Band gap
- HoNiSb: 0.15 eV
- La3Ni4P4O2: 0 eV